The conduction band of BaHf0.54Zr0.46S3 lies about 1.94 eV above its valence band.

Y4S3(Si2O7) is a wide-gap material. Its band gap is 3.6 eV.

The valence and conduction bands of GeS2 are separated by 3.4 eV.

Take the band gap of MgAl2S4 to be around 4.14 eV.